Measured properties

LiCl (Fm-3m, 298.15 K) was studied experimentally, and its heat capacity equals 48 J/(mol K).
Sm2O3 (C2/m, 298.15 K) was studied experimentally, and its heat capacity equals 114 J/(mol K).
As measured, Nd2O3 (P-3m1, 298.15 K) is found to have a heat capacity of 111.3 J/(mol K).
CaFe2O4 (Pnma, 298.15 K) was studied experimentally, and its heat capacity equals 153.7 J/(mol K).
WS2 (P63/mmc, 298.15 K) was studied experimentally, and its heat capacity equals 63.84 J/(mol K).
As measured, BaMn2Sb2 (I4/mmm, tetragonal ThCr2Si2-type, 300 K) is found to have a heat capacity of 127 J/(mol K).
LiAlH4 (P21/c, 298.15 K) was studied experimentally, and its heat capacity equals 83.22 J/(mol K).
In4Se3 (Pnnm, polycrystal, 323 K) was studied experimentally, and its heat capacity equals 178.2 J/(mol K).
As measured, CaAlSiO4F (C2/c, powder, 300 K) is found to have a heat capacity of 137.4 J/(mol K).
CoO (Fm-3m, 298.15 K) was studied experimentally, and its heat capacity equals 55.2 J/(mol K).
FeSO4 (Cmcm, 298.15 K) was studied experimentally, and its heat capacity equals 100.6 J/(mol K).
WO3 (P21/c, 298.15 K) was studied experimentally, and its heat capacity equals 73.8 J/(mol K).
As measured, Lu (P63/mmc, 298.15 K) is found to have a heat capacity of 26.9 J/(mol K).
As measured, Sr3ZnIrO6 (R-3c, powder, rhombohedral A3BB'O6 chain structure, 295 K) is found to have a heat capacity of 224.9 J/(mol K).
LiH (Fm-3m, 300 K) was studied experimentally, and its heat capacity equals 28.1 J/(mol K).
Eu(CoAs)2 (I4/mmm, 300 K) was studied experimentally, and its heat capacity equals 123.2 J/(mol K).
As measured, S (Fddd, 298.15 K) is found to have a heat capacity of 22.7 J/(mol K).
La (P63/mmc, 298.15 K) was studied experimentally, and its heat capacity equals 27.1 J/(mol K).
As measured, MgCl2 (R-3m, 298.15 K) is found to have a heat capacity of 71.4 J/(mol K).
As measured, MnCO3 (R-3c, 298.15 K) is found to have a heat capacity of 81.5 J/(mol K).
C6H5NO2 (P21/c, 298.15 K) was studied experimentally, and its heat capacity equals 149.2 J/(mol K).
As measured, Np (Pnma, 295 K) is found to have a heat capacity of 29.62 J/(mol K).
As measured, ThN (Fm-3m, 298.15 K) is found to have a heat capacity of 45.18 J/(mol K).
As measured, GaN (P63mc, 300 K) is found to have a heat capacity of 35.16 J/(mol K).
As measured, TiFeO3 (R-3, powder, 298.15 K) is found to have a heat capacity of 100.2 J/(mol K).
Pr2Co0.86Si2.88 (P6/mmm, powder, hexagonal U2RuSi3-type, 300 K) was studied experimentally, and its heat capacity equals 147 J/(mol K).
Re3Se4Cl (P-1, powder, 298 K) was studied experimentally, and its heat capacity equals 193.8 J/(mol K).
As measured, V2O3 (R-3c, 298.15 K) is found to have a heat capacity of 103.2 J/(mol K).
Ca3TaGa3Si2O14 (P321, 300 K) was studied experimentally, and its heat capacity equals 450.6 J/(mol K).
As measured, Ag2CrO4 (Pnma, 298.15 K) is found to have a heat capacity of 142.3 J/(mol K).
TiCl2 (P-3m1, 298.15 K) was studied experimentally, and its heat capacity equals 69.84 J/(mol K).